Experiment gives La12C6I17 (C2/c, 293 K) a unit cell of 34.9 Å³ per atom.
Experiments find that C6H4O7N2 (P21/c, 200 K) has a unit cell of 10.0 Å³ per atom.
Experiments find that YPd2Pb (Fm-3m) has a unit cell of a = 6.78 Å, 19.5 Å³ per atom.
Experiment gives LaSF (P4/nmm, powder) a unit cell of a = 4.04 Å, c = 6.96 Å.
Experiments find that NaRu2O4 (P21/c, monoclinic dimerized low-temperature phase, P1121/a, c setting, 300 K) has a unit cell of a = 9.27 Å.
Experiments find that C10H6NO (P-1) has a unit cell of 9.6 Å³ per atom.
Experiment gives Zr3V3O (Fd-3m) a unit cell of a = 12.17 Å, 16.1 Å³ per atom.
Experiments find that C6H13S (P-1, 296 K) has a unit cell of 8.9 Å³ per atom.
Experiments find that H3C3N2 (P21/c, 200 K) has a unit cell of 10.1 Å³ per atom.
Experiments find that C16H11BrO (P-1, 153 K) has a unit cell of 10.5 Å³ per atom.
Experiments find that Mg1.84Fe0.16SiO4 (Imma) has a unit cell of a = 5.7 Å, b = 11.45 Å, c = 8.27 Å.
Experiment gives Ba2LiCu3O6 (Fmmm) a unit cell of a = 8.22 Å, b = 11.52 Å, c = 14.28 Å, 14.1 Å³ per atom.